Laboratory data

## BeO (P63mc): Pressure at which wurtzite BeO begins to transform to the rocksalt structure on static compression; the wurtzite phase persists alongside up to 175 GPa
Experimental results
value: 137 GPa

## AlSb (F-43m, 295 K): Hydrostatic pressure at which zincblende AlSb transforms to its high-pressure phase on compression at room temperature (uncertainty 0.2 GPa)
Experimental results
value: 7.9 GPa

## CdCO3 (R-3c, powder, 295 K): Zero-pressure bulk modulus B0 from a third-order Birch-Murnaghan fit (B' = 2.1, V0 = 342 A^3) to cell volume against pressure at room temperature, in an experiment reaching 40 GPa
Experimental results
value: 101 GPa

## Al2Au (Fm-3m): Approximate pressure at which the electrical resistance of AuAl2, measured on compression to about 25 GPa, indicates a phase transition; X-ray diffraction confirms a change from the CaF2 structure to an orthorhombic phase
Experimental results
value: 12 GPa

## MgNi3C (Pm-3m): Highest pressure studied, with the simple cubic perovskite structure stable throughout; a lower bound on any transition pressure, not a transition
Experimental results
value: 30 GPa

## SiO2 (P3121, 873 K): Elastic constant C44 of quartz after heating changes it from the trigonal low form (P3121/P3221) to the hexagonal high form (beta, P6222/P6422), at 600 °C. An absolute value, not a difference; down from a mean measured 57.7 GPa for low quartz at room temperature
Experimental results
value: 35.7 GPa

## Al2CuO4 (Fd-3m): Critical hydrostatic pressure above which cubic spinel CuAl2O4 reversibly distorts to a compressed tetragonal lattice (I41/amd, pseudocubic c/a below 1); uncertainty 1 GPa
Experimental results
value: 8 GPa

## ZrMo2 (Fd-3m, polycrystal, 99.3% dense): Bulk modulus B = -V dP/dV of cubic ZrMo2, the initial resistance of its volume to hydrostatic pressure (positive: the cell shrinks under pressure). Adiabatic value from sound velocities at ambient pressure, not from diffraction under applied pressure
Experimental results
value: 200.4 GPa

## NO2 (Im-3, 300 K): Approximate pressure, on compression at room temperature, at which the Raman and infrared spectra of cubic Im-3 alpha-N2O4 change (new Raman peaks at 1104 and 2208 cm-1, splitting of the NO2 wag), marking a transition to gamma-N2O4 of lower molecular symmetry; seen in samples loaded cold to above 6 GPa, and suppressed in those loaded to only 2 GPa
Experimental results
value: 12 GPa

## TaN (P-62m): Zero-pressure bulk modulus K0 = -V dP/dV of hexagonal epsilon-TaN, from a third-order Birch-Murnaghan fit (K0' = 4.7) to the shrinking of the cell volume under pressure; uncertainty 6 GPa
Experimental results
value: 288 GPa

## C6H12 (P21/c): Pressure at which monoclinic cyclohexane (phase IV, P21/n) forms from the orthorhombic phase III (Pmnn) on static compression, judged from Raman mode splittings
Experimental results
value: 1.8 GPa

## PbSe (Fm-3m, powder, 298 K): Phase stability: pressure at which rock-salt PbSe begins to transform to the orthorhombic high-pressure phase (PbSe-II) on compression at 298 K, from the first appearance of its Bragg peaks
Experimental results
value: 5.16 GPa